How wide is the band gap in Na2ZnSnS4? It's around 3.1 eV. For Na4SnSe4, the band gap is 2.17 eV. Cesium sodium indium chloride (Cs2NaInCl6) possesses a band gap of 4.9 eV. NaHfCuS3 and Na2Ga2SnS6 have band gaps of 1.5 and 2.29 eV, respectively. The accepted value for the band gap of NaSnP is 0.95 eV. NaV2O5 and Na2SrGeS4 have band gaps of 0.9 and 3.8 eV, respectively. Cs2NaLu0.995Ce0.005Br6 is characterized by a band gap of approximately 6.46 eV. NaIn0.9Fe0.1O2 (E_g = 2.8 eV) is a semiconductor.